The band gap is 3.07 eV for Li2BaSnS4, 4.16 eV for strontium tin oxide (SrSnO3), 1.39 eV for CdTl2SnSe4, 0 eV for V3Sn, 2.5 eV for Pb2.2Sn0.8O4 and 0 eV for IrSn2.